composition & method & unit cell \\
\hline
NdNO4 (Pnma, 293 K) & experiment & a = 7.523 Å, b = 5.162 Å, c = 8.716 Å, 14.10 Å³ per atom \\
GaPH11C2N2O3F3 (P212121, 298 K) & experiment & a = 6.358 Å, b = 9.423 Å, c = 12.968 Å, 8.45 Å³ per atom \\
La21Fe8Sb7C12 (Fm-3m, 293 K) & experiment & a = 16.41 Å, 23.02 Å³ per atom \\
SnH4(NF)2 (C2/m, powder) & experiment & a = 10.702 Å, c = 5.05 Å \\